Task: give the experimental result for Mn5C12O12 (P6/mmm, 293 K).
Answer: unit cell a = 7.47 Å, c = 5.847 Å, 9.74 Å³ per atom

Task: give the experimental result for SbI3 (R-3).
Answer: unit cell a = 7.48 Å, c = 20.9 Å, 42.20 Å³ per atom

Q: What unit cell has been measured for Ba0.875K0.125Fe2As2 (Fmmm, 1.7 K)?
A: a = 5.594 Å, b = 5.555 Å, c = 13.024 Å.

Q: What unit cell has been measured for KLi6TaO6 (R-3m)?
A: a = 8.226 Å, c = 7.212 Å.

Q: What unit cell has been measured for Co0.4Fe3.6N (Pm-3m, film, 25 nm, in the basal plane)?
A: a = 3.788 Å.

Task: give the experimental result for Sc3As2 (Pnma).
Answer: unit cell a = 7.142 Å, b = 3.87 Å, c = 14.707 Å

Task: give the experimental result for La3CoGaS7 (P63, powder).
Answer: unit cell c = 6.007 Å

Task: give the experimental result for LaFeAsO (P4/nmm).
Answer: unit cell a = 4.035 Å, c = 8.741 Å, 17.79 Å³ per atom

Q: What unit cell has been measured for C12H20CoN2O12 (C2/m, 293 K)?
A: 9.18 Å³ per atom.

Q: What unit cell has been measured for Rb2Ti2O5 (C2/m, powder, monoclinic layered K2Ti2O5-type, 100 K)?
A: a = 11.343 Å, b = 3.826 Å, c = 6.97 Å.

Task: give the experimental result for FePt (P4/mmm, film, 50 nm).
Answer: unit cell c = 3.719 Å

Task: give the experimental result for MgH1.4F0.6 (P42/mnm, 300 K).
Answer: unit cell a = 4.565 Å, c = 3.04 Å

Q: What unit cell has been measured for Sm3OsO7 (Cmcm)?
A: a = 10.763 Å, b = 7.377 Å, c = 7.456 Å, 13.45 Å³ per atom.

Q: What unit cell has been measured for Ce2NiB10 (Pbam)?
A: a = 5.654 Å, b = 11.257 Å, c = 4.201 Å, 10.28 Å³ per atom.

Q: What unit cell has been measured for VFe (Im-3m)?
A: a = 2.938 Å.

Task: give the experimental result for Mg0.8Ni0.2Fe2O4 (Fd-3m, 300 K).
Answer: unit cell a = 8.352 Å

Q: What unit cell has been measured for RbTmS2 (R-3m, 293 K)?
A: a = 4.02 Å, c = 22.838 Å, 26.64 Å³ per atom.

Task: give the experimental result for ZnH6C5O4 (P2/c, 293 K).
Answer: unit cell 9.66 Å³ per atom

Task: give the experimental result for C5H6O2N2S (P21/c, 298 K).
Answer: unit cell 10.33 Å³ per atom

Task: give the experimental result for Sr2AlPd2 (Fdd2, 293 K).
Answer: unit cell a = 10.415 Å, b = 15.582 Å, c = 6.044 Å, 24.52 Å³ per atom

Q: What unit cell has been measured for NaC3O6N4H5 (P21/c, 150 K)?
A: 10.30 Å³ per atom.

Task: give the experimental result for BaFeO2F (P63/mmc, powder, 6H hexagonal perovskite, 300 K).
Answer: unit cell a = 5.763 Å, c = 14.212 Å

Q: What unit cell has been measured for Sc4C3 (I-43d)?
A: a = 7.207 Å.

Task: give the experimental result for C6H3I2NO2 (P21/m, 100 K).
Answer: unit cell a = 4.181 Å, b = 15.034 Å, c = 6.797 Å

Task: give the experimental result for BaTiO3 (P4mm).
Answer: unit cell a = 3.999 Å, c = 4.022 Å, 12.86 Å³ per atom

Q: What unit cell has been measured for C3H2OS (C2221, 293 K)?
A: a = 3.999 Å, b = 29.96 Å, c = 10.493 Å, 11.22 Å³ per atom.

Q: What unit cell has been measured for Fe2.92GeTe2 (P63/mmc, 295 K)?
A: a = 3.999 Å, c = 16.323 Å.

Task: give the experimental result for Ni2Si (Pnma, powder, orthorhombic Co2Si-type, Pbnm setting, 300 K).
Answer: unit cell a = 7.061 Å, b = 4.992 Å, c = 3.741 Å

Task: give the experimental result for C9H5BrNO2 (P21/c, 300 K).
Answer: unit cell 11.16 Å³ per atom

Q: What unit cell has been measured for FeCuO2 (R-3m)?
A: a = 3.028 Å, c = 17.094 Å, 11.31 Å³ per atom.

Q: What unit cell has been measured for K2MnF6 (P63mc)?
A: a = 5.719 Å, c = 9.33 Å.

Task: give the experimental result for Zn0.840Mg0.160O (P63mc).
Answer: unit cell a = 3.254 Å, c = 5.187 Å